Na2Zn2S3 is a wide-gap material whose band gap is 3.6 eV.

The conduction band of ZnS0.5Te0.5 lies 2.36 eV above its valence band.